Mn2Ga2S5
Energy gap: 1.58 eV

CoGa2O4
Energy gap: 3.55 eV

GaInO3
Energy gap: 3.3 eV

SrGa2S4
Energy gap: 4.4 eV

TlGaSe2
Energy gap: 1.93 eV

GaS
Energy gap: 2.5 eV

GaMo3
Energy gap: 0 eV

Li0.95Zn0.05Ge1.95Ga0.05N3
Energy gap: 3.81 eV

UCoGa5
Energy gap: 0 eV

TiGa3
Energy gap: 0 eV